CuIn₅Te₈ has a band gap of around 0.94 eV.

The band gap of InAs0.76P0.24 is around 0.61 eV.

Indium sulphide (In₂S₃) is characterized by a band gap of about 2.0 eV.

Co₃In₂S₂ is a metal, with no band gap.

Yb₃In₃Ge₂Au is metallic, so its band gap is 0 eV.

Ce₂IrIn₈ is a metallic conductor, and has no band gap.